| Material | E_g (eV) |
|---|---|
| BaYSi₄N₇ | 4.9 |
| Re₂Y | 0 |
| YS | 0 |
| IrOsY | 0 |